Reported measurements

[measured] Ti3AlC (Pm-3m, powder): Poisson's ratio = 0.25
[measured] LiCl (Fm-3m, 298 K): Poisson's ratio = 0.245
[measured] Y3Al5O12 (Ia-3d, 295 K): Poisson's ratio = 0.25
[measured] Si (Fd-3m, film): Poisson's ratio = 0.22
[measured] NbC0.87 (Fm-3m, 298 K): Poisson's ratio = 0.226
[measured] Y (P63/mmc, polycrystal, 295 K): Poisson's ratio = 0.243
[measured] Au (Fm-3m): Poisson's ratio = 0.42
[measured] BaZrO3 (Pm-3m, polycrystal, 96% dense, 298 K): Poisson's ratio = 0.237
[measured] BP (F-43m, polycrystal): Poisson's ratio = 0.15
[measured] TiC0.86N0.10 (Fm-3m, 290 K): Poisson's ratio = 0.16
[measured] Ti2V3C4N (Fm-3m): Poisson's ratio = 0.2
[measured] Al2Cu (I4/mcm, 4.2 K): Poisson's ratio = 0.34
[measured] Al (Fm-3m): Poisson's ratio = 0.34
[measured] TiN (Fm-3m, film): Poisson's ratio = 0.254
[measured] HgSe (F-43m): Poisson's ratio = 0.361
[measured] Al2SiO5 (P-1, polycrystal, 97.6% dense): Poisson's ratio = 0.241
[measured] Mg (P63/mmc, polycrystal, 295 K): Poisson's ratio = 0.29
[measured] InCuTe2 (I-42d): Poisson's ratio = 0.313
[measured] ZnS (F-43m, 295 K): Poisson's ratio = 0.32
[measured] Fe (Im-3m, averaged from the elastic constants by Kröner's method, at room temperature, by resonant ultrasound spectroscopy, on a single crystal): Poisson's ratio = 0.289
[measured] LiF (Fm-3m): Poisson's ratio = 0.216
[measured] Os (P63/mmc): Poisson's ratio = 0.227
[measured] NiAl (Pm-3m): Poisson's ratio = 0.307
[measured] La0.5Ho2.5NbO7 (C2221, 96.3% dense): Poisson's ratio = 0.263